The accepted value for the forbidden gap of benzene (C₆H₆) is around 8.0 eV.

CdHgC₄(SN)₄ ($E_g$ = 3.27 eV) is a wide-gap material.

SiC (α) and dilithium carbonate have forbidden gaps of 3.0 and 7.5 eV, respectively.

Take the forbidden gap of CF0.5 to be about 2.2 eV.

MoVC is a metal, with no forbidden gap.